CuInTe₂ is a semiconductor whose bandgap is 0.95 eV.

Consider Tl0.9In0.9Sn0.1Se2, which has a bandgap of 1.66 eV.

The valence and conduction bands of TlInGe₂Se₆ are separated by 2.38 eV.

In0.7Ga0.3As has a 0.58 eV bandgap.

With a bandgap of 1.27 eV, Na₃In₂P₃ is a semiconductor.

With a bandgap of 1.53 eV, CuInS₂ is a semiconductor.